Take the band gap of K₂Hg₃Ge₂S₈ to be 2.7 eV. The accepted value for the band gap of RuS1.96 is around 1.38 eV. KBiS₂ (alloy) is a semiconductor with a band gap of about 1.23 eV. With a band gap of around 3.26 eV, Hg₃Bi₂S₂Cl₈ is a wide-gap material. CsGaSnS₄ possesses a band gap of 3.02 eV. The band gap of KGaSnS₄ is 2.1 eV. With a band gap of 1.9 eV, SnS1.6Se0.4 is a semiconductor. The valence and conduction bands of La₃AsS₅Br₂ are separated by 2.83 eV. Li0.6Ag0.4GaS2 exhibits a band gap of 3.4 eV. The band gap of ZnSc2S2.8Se1.2 is about 1.83 eV.